Another example is BaSe, with a bandgap of about 3.7 eV. Eg(BaBiBS₄) = 2.34 eV.